The band gap is 2.08 eV for CuGaSSe, 1.53 eV for CuInS2, 1.45 eV for Cu2CdGeS0.8Se3.2, 2.5 eV for Ba3GeTeS4, 1.68 eV for ZrS2, 0.2 eV for Bi2Te1.584S1.416, 1.5 eV for Sm2Mn3Sb4S12, 1.68 eV for Ag2PbGeS4, 2.34 eV for KYbSiS4 and 2.4 eV for Rb2Hg3Sn2S8.